{"formula": "MnSi (P213, 4.2 K): Saturated moment per Mn atom at 4.2 K under a hydrostatic pressure of 8.7 kbar (0.389 muB at ambient pressure)", "source": "measured", "value [muB]": 0.348}
{"formula": "MnGaPt (P63/mmc, film, 2 K): Antiferromagnetic (basal-plane) component of the ordered moment per Mn atom, alternating in sign from one Mn plane to the next, at 2 K in the canted state (spins 20 degrees from c)", "source": "measured", "value [muB]": 1.5}
{"formula": "Rh (Fm-3m, film): Layer-averaged magnetic moment per Co atom in sputtered Co/Rh (001) multilayers with Rh layers 0 to 4 Å thick, largely unchanged from bulk Co (Co and Rh layers not stated to be equally thick)", "source": "measured", "value [muB]": 1.7}
{"formula": "Mn2AlB2 (Cmmm, powder, 3 K): Antiferromagnetic component (along b) of the canted ordered moment at 3 K, mean per Mn/Fe atom, with 77.2% of the Mn replaced by Fe", "source": "measured", "value [muB]": 0.54}
{"formula": "Hf(MnSn)6 (P6/mmm, powder, 300 K): Ordered moment per Mn atom at 300 K by neutron diffraction, in the collinear antiferromagnetic state (ferromagnetic Mn planes stacked + + - - along c, c doubled, moments in the plane)", "source": "measured", "value [muB]": 2.05}
{"formula": "Sr2Cr3(AsO)2 (I4/mmm, powder, 4 K): Ordered moment per Cr in the Cr2As2 layers (4d site) at 4 K; C-type antiferromagnetic order (checkerboard within a layer, parallel between layers), moments in the ab plane", "source": "measured", "value [muB]": 2.19}
{"formula": "Mg(MnSn)6 (P6/mmm, 2 K): Saturation magnetization of the ferromagnetic state at 2 K, expressed per Mn atom", "source": "measured", "value [muB]": 2.15}
{"formula": "CrAs (Pnma, powder, 4 K): Ordered Cr moment in helimagnetic CrAs compressed by 0.82 GPa of hydrostatic pressure (not biaxial strain), at 4 K; 1.724 muB at ambient pressure", "source": "measured", "value [muB]": 1.24}
{"formula": "LuMn6Sn6 (P6/mmm, 2 K): ordered moment per Mn atom in the flat spiral of ferromagnetic (0001) Mn sheets (one approximate value given for the Lu, Y and Sc compounds)", "source": "measured", "value [muB]": 2.15}
{"formula": "Nb3CrS6 (P6322, 2 K): Saturation moment per Cr (one CrNb3S6 formula unit) at 2 K with the Cr spins forced parallel by a magnetic field; approximate, and the same for field in the ab plane and along c", "source": "measured", "value [muB]": 3.2}
{"formula": "Mg(MnSn)6 (P6/mmm, 5 K): Ordered moment per Mn atom at 5 K in the ferromagnetic state (both Mn planes alike, moments in the basal plane with a slight canting of about 5.5 degrees)", "source": "measured", "value [muB]": 2.29}
{"formula": "CoGeO3 (C2/c, 3 K): Size of the ordered moment per Co atom on the Co1 (zigzag chain) site in the zero-field antiferromagnetic state of monoclinic CoGeO3, k = (1,0,0), moments in the ac plane", "source": "measured", "value [muB]": 2.86}
{"formula": "CsCoCl3 (P63/mmc, powder, 4.2 K): Ordered moment per Co atom at 4.2 K, from powder data (±0.3), in the antiferromagnetic state with spins along c alternating in sign from one Co plane to the next", "source": "measured", "value [muB]": 3}
{"formula": "LaCo0.99Fe0.01O3 (R-3c, doped, perovskite, 1.8 K): dopant-induced moment per Fe at 7 T, undoped background subtracted", "source": "measured", "value [muB]": 5}
{"formula": "CrB2 (P6/mmm): Ordered moment per Cr atom in the low-temperature incommensurate cycloidal (flat spiral) state, with q = (0.285, 0.285, 0) and spins turning in the a-c plane; uncertainty 0.1 muB", "source": "measured", "value [muB]": 0.5}
{"formula": "MnO2 (Pnma, powder, 10 K): Ordered moment per Mn atom of MnO2 in the rutile structure (beta-MnO2, helical antiferromagnetic order) at 10 K; the value for the rutile phase itself, not a difference from the Pnma phase", "source": "measured", "value [muB]": 2.35}
{"formula": "FeAgO2 (P63/mmc, powder, 5.5 K): Ordered Fe moment in the basal plane (along orthorhombic a, the short axis of the ellipse) in the incommensurate elliptical spiral of 2H-AgFeO2 at 5.5 K, which propagates within the triangular Fe planes", "source": "measured", "value [muB]": 3.12}